LaBi (Fm-3m, powder): Zero-pressure bulk modulus of rock-salt LaBi, the unchanged phase before the 11 GPa transition to the distorted CsCl-type structure (±1 GPa, B' = 5.0) | measured | value 52 GPa
Mg (P63/mmc, powder, hcp to bcc, 300 K): hcp to bcc at room temperature | measured | value 50 GPa
Sb (Im-3m, 300 K): Pressure at which antimony becomes body-centred cubic (Sb-III), transforming from the incommensurate host-guest phase Sb-II, on increasing static pressure at 300 K | measured | value 28.8 GPa
ZnSe (P63mc): Elastic constant c11, in cubic axes, of ZnSe in the zinc-blende form instead of wurtzite (the zinc-blende value itself, not a difference) | measured | value 81 GPa
BiTeI (P3m1, powder, ambient layered phase to high-pressure phase II, 300 K): first structural transition | measured | value 9 GPa
CuWO4 (P-1): Pressure at which triclinic (P-1) CuWO4 transforms on compression to the monoclinic wolframite-type (P2/c) phase, seen as an abrupt change of the Cu2+ d-d absorption spectrum | measured | value 9.9 GPa
SnO2 (Pa-3, powder): Isothermal bulk modulus K0 of pyrite-type (Pa-3) SnO2, extrapolated to zero pressure from cell volume against pressure up to 29 GPa, with fitted K' = 3.5 (uncertainty 28 GPa) | measured | value 252 GPa
Tb (P63/mmc): Approximate pressure at which hcp Tb begins to transform to the rhombohedral Sm-type structure on compression | measured | value 4 GPa
ZrH2 (I4/mmm, powder, 295 K): Highest pressure reached at room temperature, up to which the tetragonal structure shows no phase transition (a lower bound on its stability range, not a transition pressure) | measured | value 36 GPa
AlN (P63mc, powder, wurtzite to rocksalt): wurtzite-to-rocksalt transition in bulk AlN | measured | value 22.9 GPa
BaTiO3 (R3m, perovskite, orthorhombic to rhombohedral, 0 K): orthorhombic-rhombohedral transition pressure extrapolated to Tc = 0 K | measured | value 5.4 GPa
GaCuO2 (R-3m, 3-layer polytype): Pressure at which delafossite CuGaO2 begins to transform to a high-pressure phase on compression, as seen in Raman spectra (±1 GPa) | measured | value 26 GPa
LaC2 (I4/mmm, powder, 295 K): Zero-pressure bulk modulus B0 of tetragonal LaC2, from a Birch fit to the cell volume under pressure up to 13 GPa at room temperature (uncertainty 9 GPa; fitted with B' = 4.6 and V0 = 102.3 A^3) | measured | value 76.3 GPa
TiOBr (Pmmn, powder, ambient-pressure Pmmn phase to high-pressure phase, 300 K): structural transition from Pmmn to unidentified high-pressure structure, coincident with metallization | measured | value 14 GPa
SiO2 (P3121, 873 K): Elastic constant C66 = (C11 - C12)/2 of quartz after heating changes it from trigonal alpha (P3121/P3221) to hexagonal beta (P6222/P6422), at 600 °C. An absolute value, not a difference; up from 40.9 GPa in the same crystal as alpha-quartz at 19 °C | measured | value 50.6 GPa
MnHO2 (P21/c, (P21/c setting): Zero-pressure axial modulus for shortening of the c axis (P21/c setting) under pressure up to 12.7 GPa at room temperature, on the same scale as the bulk modulus of 86 GPa (larger means less compressible; c lies between a and b) | measured | value 82 GPa